Vanadyl molybdate (VMoO5) (Eg = 1.6 eV) is a semiconductor. Tc3Mo is a metal (Eg = 0 eV). For Mo0.8Rh0.2, the forbidden gap is zero. Caesium lithium molybdate (CsLiMoO4) is known to have a forbidden gap of around 4.2 eV. In2Mo6Te6 is a metallic conductor, and has no forbidden gap. Mo2Re is a metal, with no forbidden gap. MoWS4's forbidden gap is approximately 1.4 eV. Dibismuth trimolybdenum dodecaoxide has a wider forbidden gap (2.88 eV) than YMoB4 (0.28 eV). Mo6Te6I2 is metallic, so its forbidden gap is 0 eV.